The accepted value for the bandgap of Ca0.999Eu0.001MgSi2O6 is 7.9 eV.

Take the bandgap of Mg3Al2Si3O12 to be approximately 8.7 eV.

The valence and conduction bands of Zn0.95Mg0.05O are separated by around 3.26 eV.

Consider Mg2Ge0.6Si0.4, which has a bandgap of 0.75 eV.

It takes around 1.92 eV to lift an electron across the bandgap of Cs2MgSn3Se8.

Lu0.5Tb0.5VO4 is a semiconductor. Its bandgap is 3.0 eV.